Table 2. Band gap of some solids
Material	$E_g$ (eV)
Zn0.9Mn0.1Ga2Se4	2.34
IrSe₂	1.0
LaS0.513Se0.487F	2.35
NaH₃(SeO₃)₂	4.95
NdSe	0
Tl₂Mo₆Se₆	0
Sn₄Se₃S	0.94
PbBi₂Se₄	0.32
Mg₂GeSe₄	2.02
SnS1.62Se0.38	1.79